Table 7. Bandgap of some solids
Material	E_g (eV)
Ba4Ge3S9Cl2	2.91
SrNi2Ge2	0
Cu7GeSe5I	1.37
Cu0.665Ga0.635Ge0.36S2	2.28